Measured properties

compound, source, unit cell
Y2Ge2O7 (P41212), lab-measured, "a = 6.804 Å, c = 12.376 Å, 13.02 Å³ per atom"
"Ge4Bi2Te7 (R3m, powder)", lab-measured, c = 73.271 Å
"Sr2NiMoO6 (I4/m, powder, 295 K)", lab-measured, "a = 5.547 Å, c = 7.897 Å"
"C6H11O2N (Pca21, 293 K)", lab-measured, "a = 9.879 Å, b = 8.41 Å, c = 8.25 Å, 8.57 Å³ per atom"